Table 3. Band gap of some solids
Material	Eg (eV)
Cu0.88Ga0.815Ge0.17S2	2.15
Nd₄InSbS₉	2.12
Cu2CdGeS2.4Se1.6	1.75
MgY₂S₄	2.38
Ca₂Sb₂O₂S₃	2.36
BaTiS₃	0.3
CdGa₂S₄	3.44
Ba2Hf0.96Zr1.04S6	1.92
Li₂PbSiS₄	2.51
Y₄GaSbS₉	2.06